Reported measurements

As measured, CdF2 (Fm-3m, 300 K) is found to have a highest zone-centre phonon of 315 cm⁻¹.